Table 3. Energy gap of some solids
Material	Eg (eV)
KF	10.8
BaCuTeF	2.3
EuAgSeF	2.11
NaF	11.5